NaH4C3N3O4 is characterized by a forbidden gap of 5.06 eV. Consider LaOBiS2, which has a forbidden gap of about 1.0 eV. CuCo2O4 is a semiconductor with a forbidden gap of approximately 1.38 eV. For Bi4O7, the forbidden gap is about 1.82 eV. KTaO3 (perovskite) possesses a forbidden gap of about 3.57 eV. Bi2Mo3O12 (E_g = 2.88 eV) is a semiconductor. The forbidden gap of K0.3MoO3 is 0.15 eV. Consider Bi4Br3IO4, which has a forbidden gap of 2.02 eV. The accepted value for the forbidden gap of Sr2Ni0.8Zn0.2TeO6 is 3.76 eV. Nb2Sn2O7 is characterized by a forbidden gap of 2.3 eV.